By experiment, one obtains for PbBr2 (Pnma, 298.15 K) a heat capacity of 80.1 J/(mol K).
Measurements on CrCl2 (Pnnm, 298.15 K) yield a heat capacity of 71.19 J/(mol K).